Take the band gap of iron(III) iodate (Fe(IO3)3) to be 2.1 eV. CaFe4Sb12 is a metallic conductor, and has no band gap. Take the band gap of EuCu3Fe4O12 to be 0.12 eV. Iron disilicide and gadolinium orthoferrite (GdFeO3) have band gaps of 0.85 and 2.21 eV, respectively. Iron monoboride is a metallic conductor, and has no band gap.